Table 1. Band gap of some solids
Material	E_g (eV)
Li2ZnGeS4	4.07
Zn0.05Cd0.95S	2.48
Cs2InP2S7	3.24
mercury thiochromite	1.4
LaS3Y	2.0
TmMo6S8	0
Cu3HoS3	1.65
Li2SnS3	2.38
SrGeOS2	3.9
Ce6Si4S17	2.56